EuCdGeSe₄ is characterized by a band gap of around 2.25 eV. Ga₂Se₃ (sphalerite) and germanium(IV) selenide (GeSe₂) have band gaps of 1.98 and 2.5 eV, respectively. Sn2SbS1.8Se0.2I3 exhibits a band gap of approximately 1.6 eV.